Table 8. Band-gap energy of some solids
Material	$E_g$ (eV)
NaLiZnS2	3.41
K0.8Ti1.73Li0.27O4	3.79
K3Li2Nb5O15	3.2
LiBr	7.6
Li2SnTeO6	4.0
Cu3LiSn2O6	2.2